Table 9. Forbidden gap of some solids
Material	E_g (eV)
TlGaS2	2.45
TlGaSe2	1.93
GaSe0.7Te0.3	1.79
In0.93Ga0.07As	0.48
HgGaInS4	2.41
GaMo3	0